Values from experiment

composition & method & value [cm3/mol] \\
\hline
ZnO (Fm-3m): Excess volume of mixing parameter W of rock-salt ZnO-MgO, with excess molar volume = W x(1-x), from samples with Zn fraction x of 0.29 to 0.75 and MgO; positive means larger than the linear average, and it is zero within two standard deviations (sigma 0.016) & experiment & 0.025 \\
Be (P63/mmc, 966 K): Activation volume of self-diffusion in hcp Be at 693 C, read as the formation volume plus the migration volume of a Be vacancy, per mole of vacancies; positive means the crystal expands. It equals 1.2 +/- 0.1 atomic volumes, both parallel and perpendicular to c & experiment & 5.8 \\
YTaO4 (P2/c, powder): Room-temperature molar volume of YTaO4 in the unchanged P2/c M' phase; three samples of the fergusonite M phase (C2/c type) are smaller, at 43.97 to 44.08 cm3/mol & experiment & 44.2 \\
MgO (Fm-3m, powder): Excess volume of mixing parameter W of rock-salt Mg1-xZnxO, with excess volume = W x(1-x), fitted for x up to 0.75. Positive means larger than the linear average of the end members; the uncertainty is 0.016 cm3/mol, so it is within two standard deviations of zero & experiment & 0.025 \\
ThO2 (Fm-3m): Molar volume of cotunnite-type (Pnma) ThO2 extrapolated to zero pressure by a thermal equation of state with K0' fixed at 4, smaller than the 26.379 cm3/mol of fluorite ThO2 in the same study & experiment & 24.75 \\
Pb (Fm-3m): Volume of solution of Zn in solid fcc Pb: partial molar volume of dilute Zn in Pb minus the molar volume of pure Zn metal (positive means Zn takes more room in Pb than in Zn metal), +/-0.3; the authors find it fits neither purely substitutional nor purely interstitial solution & experiment & 3.1 \\
NaCl (Fm-3m): Activation volume for migration of a Na vacancy in NaCl, per mole of vacancies; positive means the crystal expands during the hop & experiment & 6.6 \\